RbCuTeS3 has a band gap of 1.95 eV. CsAgTeS3's band gap is around 2.4 eV. Sb2Te3 is characterized by a band gap of 0.3 eV. For CsBi4Te6, $E_g$ = 0.1 eV. The band gap of Cd0.9432Zn0.0568Te is about 1.55 eV. CsInTe2 has a 2.16 eV band gap. Bi2Te1.5S1.5 is a narrow-gap material whose band gap is 0.2 eV. BiGaTeO6 exhibits a band gap of 3.49 eV. LiGa0.55In0.45Te2 exhibits a band gap of around 1.84 eV. PbSe0.5Te0.5 has a band gap of 0.3 eV.